Measured properties

C5H4NO (Pc, 296 K) | measured | unit cell 9.7 Å³ per atom
Pr2Mn17C1.77 (R-3m) | measured | unit cell a = 8.87 Å, c = 12.78 Å
Sr2NiO3Cl (P4/nmm, powder, 4 K) | measured | unit cell a = 3.84 Å, c = 14.36 Å
Ni8.54Ga2Se2 (I4/mmm) | measured | unit cell a = 3.58 Å, c = 25.51 Å
PbBi4Te7 (P-3m1, powder) | measured | unit cell a = 4.42 Å, c = 23.88 Å
Ba3CrN3 (P63/m) | measured | unit cell a = 8.2 Å, c = 5.5 Å
RbSm2CuSe4 (Cmcm, 153 K) | measured | unit cell a = 4.18 Å, b = 14.31 Å, c = 14.44 Å
Tb3InN (Pm-3m) | measured | unit cell a = 4.81 Å, 22.3 Å³ per atom
Ba2CaWO6 (I4/m, powder) | measured | unit cell a = 5.94 Å, c = 8.39 Å
LiCo2P3O10 (P21/m, 293 K) | measured | unit cell 10.8 Å³ per atom
RbBeF3 (P212121) | measured | unit cell a = 4.64 Å
LiPd2Si (Fm-3m, powder, Heusler L21, 300 K) | measured | unit cell a = 5.91 Å
C10H9BrO2 (P-1, 100 K) | measured | unit cell 10.5 Å³ per atom
KV4O10 (Cmcm) | measured | unit cell a = 3.68 Å, b = 11.61 Å, c = 18.63 Å, 13.3 Å³ per atom
LaNi4Mn (P6/mmm, 295 K) | measured | unit cell a = 5.09 Å, c = 4.07 Å
Nb3Os (Pm-3n) | measured | unit cell a = 5.12 Å, 16.8 Å³ per atom
Ba2TcO4 (I4/mmm, powder) | measured | unit cell a = 4.01 Å, c = 13.4 Å
RbCd(NO2)3 (R3, powder, 295 K) | measured | unit cell c = 9.24 Å
Sm4Ga16Co3 (P4/mmm) | measured | unit cell a = 6.06 Å, c = 11.15 Å
Ca2Si3Ag (Fmmm) | measured | unit cell a = 8.31 Å, b = 8.65 Å, c = 14.39 Å, 21.6 Å³ per atom
Ba0.03Pb0.97TiO3 (P4mm) | measured | unit cell a = 3.9 Å, c = 4.13 Å
Co3BiC9O9 (P63mc) | measured | unit cell a = 11.09 Å, c = 7.3 Å, 17.7 Å³ per atom
Ca6BiPbN2 (Pm-3m) | measured | unit cell a = 4.92 Å
FeSe (P4/nmm, 295 K) | measured | unit cell a = 3.77 Å, c = 5.52 Å, 19.7 Å³ per atom